- SrSnO3 (Pnma): band gap (measured) 4.1 eV
- GaAs0.61P0.39 (F-43m, photoluminescence, 300 K): band gap (measured) 1.9 eV
- Bi2Te2.1Se0.9 (R-3m, layered quintuple-layer structure, infrared transmission and reflection): band gap (measured) 0.33 eV
- SnO2 (P42/mnm, powder, UV-Vis absorption): band gap (measured) 3.53 eV
- Al1.98Ga0.02O3 (C2/m, film, XPS): band gap (measured) 7.26 eV
- Te2W (Pmn21, 6-layer polytype, film, 2 layers, ARPES, 10 K): band gap (measured) 0.03 eV
- YSeBO2 (Cmc21, optical (diffuse reflectance)): band gap (measured) 3.45 eV
- CdS (P63mc): band gap (measured) 2.5 eV
- Bi12SnO20 (I23, powder, diffuse reflectance, 295 K): band gap (measured) 2.86 eV
- MgTe (F-43m, 2 K): band gap (measured) 3.67 eV
- LuFeO3 (P63cm, film, hexagonal, optical transmittance): band gap (measured) 2.0 eV
- TeO3 (R-3c, powder, VF3-type rhombohedral (phase I, beta-TeO3)): band gap (measured) 3.25 eV
- CoTa2O5.85N0.1 (P42/mnm, doped, trirutile, UV-Vis diffuse reflectance): band gap (measured) 3.02 eV
- BiAgOS (P4/nmm, powder, tetragonal ZrSiCuAs type, diffuse reflectance UV-Vis): band gap (measured) 1.5 eV
- CaMgZnN2 (P-3m1, band-to-band photoluminescence peak, 300 K): band gap (measured) 2.45 eV
- CuInSe2 (I-42d, film, chalcopyrite, external quantum efficiency): band gap (measured) 1.03 eV